InMg₃ is a metal, with no band gap. The band gap of Mg0.457Mn0.543SiN2 (3.6 eV) is narrower than that of Mg(SbO₃)₂ (4.05 eV). Trimagnesium diphosphide exhibits a band gap of 1.6 eV. The band gap of Hg₃Mg₅ is 0 eV, as it is metallic. Magnesium heptaboride (MgB₇) possesses a band gap of around 1.9 eV. Mg₃Al₂Si₃O₁₂'s band gap is 8.7 eV. Magnesium bromide is characterized by a band gap of around 8.2 eV. MgZn₃Te₄ has a band gap of approximately 2.4 eV. Lu₂SO₂ has a 4.48 eV band gap.